compound & method & unit cell \\
\hline
YScFe4 (Fd-3m) & experiment & a = 7.18 Å \\
C16H8N2 (P-1, 103 K) & experiment & a = 3.8 Å, b = 8.39 Å, c = 9.1 Å \\